Gap
- CsPbBr2.7Cl0.3: 2.36 eV
- Cs2PdBr6: 1.6 eV